HoNiSb possesses a bandgap of approximately 0.15 eV. Holmium has a bandgap of 0 eV. It is a metal. Ho₃GaS₆ is known to have a bandgap of about 3.03 eV. What is the bandgap of holmium dodecaboride (HoB₁₂)? It has none, as it is a metal. With a bandgap of 2.12 eV, CsZnHoTe₃ is a semiconductor. The conduction band of holmium orthochromite (HoCrO₃) lies approximately 3.29 eV above its valence band.